HgMg3
Band gap: 0 eV

MgZn2
Band gap: 0 eV

BaMg3SiN4
Band gap: 4.0 eV

Ca0.98Mg0.02TiO3
Band gap: 3.44 eV

BaFMgBi
Band gap: 0.9 eV

Sr2Mg(BO3)2
Band gap: 7.21 eV

MgB7
Band gap: 1.9 eV

CeMg2
Band gap: 0 eV

MgSe
Band gap: 4.05 eV

MgGeO3
Band gap: 5.68 eV